The bandgap is 0 eV for MoRh₂, 0.4 eV for RhAsSb, 0 eV for BaRh₂, 0 eV for NbRh, 0 eV for NpRh₂Sn and 0 eV for SRO (SrRuO₃).